Rb2Cd(SeO3)2's gap is 4.75 eV.

Pb0.4Ca0.3Sr0.3MoO4 possesses a gap of 3.4 eV.

Lead(II) carbonate exhibits a gap of about 4.4 eV.

Lanthanum stannate (La2Sn2O7) is a wide-gap material whose gap is 4.5 eV.

The valence and conduction bands of Sr2V2Se3O13 are separated by 2.96 eV.

Sodium tantalate (NaTaO3) exhibits a gap of 4.0 eV.